The forbidden gap of CeBRh₃ is 0 eV, as it is metallic.

BN (hexagonal) is an insulator whose forbidden gap is 5.96 eV.

Thulium nickel borocarbide has a forbidden gap of 0 eV. It is a metal.

Titanium diboride has a forbidden gap of 0 eV. It is a metal.